## Ag2Te (P21/c, powder, phase I (beta, monoclinic), 300 K): phase I to phase II
Experimental results
value: 2.4 GPa

## Fe3Sn2 (R-3m, 300 K): Approximate pressure at which the ferromagnetic signal of Fe3Sn2 along c (Fe K-edge XMCD in 1.3 T) collapses on compression at 300 K; it stays strong below this pressure
Experimental results
value: 20 GPa